Table 5. Band gap of some solids
Material	Eg (eV)
hafnium disulfide (HfS₂)	1.96
HfOsP	0
Hf₃Ge	0
HfV₂	0
neodymium hafnium oxide (Nd₂Hf₂O₇)	5.0
trihafnium tetranitride	1.8
Hf₂Se₃S	1.35
BaHfN₂	2.17
NdHfO₂N	3.4
CsHfCuSe₃	1.2